The valence and conduction bands of cesium triiodogermanate are separated by 1.6 eV. BaAlGe is metallic, so its forbidden gap is 0 eV. Mg2Ge0.4Si0.6 is a semiconductor whose forbidden gap is approximately 0.75 eV. The conduction band of Na8Mn2(Ge2Se6)2 lies 1.95 eV above its valence band. Na2ZnGe2Se6 is known to have a forbidden gap of around 2.36 eV. Ge(BiTe2)2 has a 0.2 eV forbidden gap. CsLaGeS4's forbidden gap is about 3.6 eV. For Cd4GeSe6, the forbidden gap is around 1.77 eV. What is the forbidden gap of Li4CdGe2S7? It is 3.6 eV. NdAl4Ge2Au has no forbidden gap: it is a metal.